Some typical values of the band gap are 0 eV for V11Ge8, 1.07 eV for Cs2ZnGe3Te8, 0 eV for GeTa3, 2.06 eV for Na8Sn2(Ge2S6)2, 0 eV for CeFeGe3 and 0 eV for CaGe3.